LiIn₂CuSe₄ is a semiconductor. Its bandgap is about 1.5 eV.

CuTh₂ has no bandgap: it is a metal.